It takes about 1.48 eV to lift an electron across the band gap of Ir₆In₃₂S₂₁.

The band gap of NpIr₂ is 0 eV, as it is metallic.

ErIr₄B₄ has no band gap: it is a metal.

Ir₄Lu₅Si₁₀ is metallic, so its band gap is 0 eV.

With a band gap of about 0.25 eV, SrIr₄In₂Ge₄ is a narrow-gap material.

How wide is the band gap in CdGaInS₄? It's about 2.58 eV.

Ga0.8In1.2Se3 is a semiconductor whose band gap is 2.19 eV.

Ba₃In₂Cu₂Se₂O₅ is a semiconductor with a band gap of around 1.32 eV.

How wide is the band gap in AgInSnSe₄? It's 0.94 eV.

How wide is the band gap in GaInO₃? It's around 3.3 eV.